| Material | Band gap (eV) |
|---|---|
| Nb2SC | 0 |
| CuSCN | 3.5 |
| Y2C3 | 0 |
| C (diamond) | 5.47 |
| PbCO3 | 4.4 |
| KCdCO3F | 5.11 |
| Y2I2C2 | 0 |
| Zr3Al3C5 | 0 |
| C14H8S2 | 3.25 |
| K2Pb3C3O9F2 | 4.32 |